{"formula": "Cr23C6 (Fm-3m): Slope of the measured volume per atom (cell volume over 116 atoms) of Cr23-xFexC6 against the Fe fraction of the metal atoms, x/23, from a linear fit to Yakel's data for x = 0 to 7.36: V = 10.439 - 0.574 (x/23) Å^3. Negative means that the lattice shrinks as Fe replaces Cr; Fe is spread over several metal sites", "source": "measured", "value [Å^3 per atom per unit Fe fraction x/23]": -0.574}